With a gap of 2.53 eV, Hg4BiSe2Cl5 is a semiconductor. Take the gap of Hg2GeSe4 to be around 1.17 eV.